Rb2Cd(SeO3)2 is a wide-gap material. Its energy gap is 4.75 eV.

What is the energy gap of Nb3Se12I? It is approximately 0.2 eV.

Cs4HgSe4HO0.5 is a semiconductor with an energy gap of approximately 1.7 eV.

KCu4Se3 is a metal (E_g = 0 eV).